Laboratory data

compound & method & value [1e11 dyn/cm2] \\
\hline
CsNiCl3 (P63/mmc, 295 K): Tensile stress arising in the basal plane per unit tensile strain along [0001] with the plane held unstrained (stiffness C13; positive means a free crystal contracts in the plane when stretched along c), at 295 K; uncertainty 0.2 & experiment & 1 \\